| Crystal | E_g (eV) |
|---|---|
| Ca2Cu6P5 | 0 |
| Cd2P3Cl | 1.87 |